Laboratory data

- CsPbF3 (R3c): unit cell (experimental) a = 6.85 Å, c = 16.12 Å, 21.84 Å³ per atom
- Na2P3HO9 (P-1): unit cell (experimental) 12.55 Å³ per atom
- Rb2PdN2Cl2O4 (Cmce): unit cell (experimental) a = 15.123 Å, b = 7.75 Å, c = 7.776 Å, 20.71 Å³ per atom
- Eu0.844Ba0.156O (Fm-3m): unit cell (experimental) a = 5.203 Å
- Gd6Ru2In (Immm): unit cell (experimental) a = 9.435 Å, b = 9.604 Å, c = 10.42 Å
- ThSiO4 (I41/amd): unit cell (experimental) a = 7.148 Å, c = 6.309 Å, 13.43 Å³ per atom
- InBr2 (Pnna): unit cell (experimental) a = 7.976 Å, b = 10.366 Å, c = 10.388 Å
- RbZn13 (Fm-3c): unit cell (experimental) a = 12.452 Å
- Mg0.90Al0.10B2 (P6/mmm): unit cell (experimental) a = 3.072 Å, c = 3.498 Å
- SrTiO3 (Pm-3m, powder): unit cell (experimental) a = 3.907 Å
- KAlF4 (P4/mbm): unit cell (experimental) a = 5.043 Å, c = 6.157 Å, 13.05 Å³ per atom
- PbSO4 (Pnma, powder): unit cell (experimental) c = 6.958 Å
- Ba2TiO4 (P21/c): unit cell (experimental) 17.61 Å³ per atom
- H6C5INO3 (P21/c, 173 K): unit cell (experimental) 10.86 Å³ per atom
- B50N2 (P-4n2, powder, tetragonal, alpha-tetragonal boron type, 300 K): unit cell (experimental) a = 8.818 Å, c = 5.043 Å
- Bi2Te3 (R-3m, rhombohedral tetradymite, hexagonal setting): unit cell (experimental) a = 4.387 Å, c = 30.498 Å